Bandgap
- BaMnSnS4: 1.9 eV
- NaSnAs: 0.65 eV
- Na2ZnSnS4: 3.1 eV
- K2Sn2S8: 2.16 eV
- Cu2.05Mn0.98Sn0.99Se4: 1.21 eV
- LaNiSn: 0 eV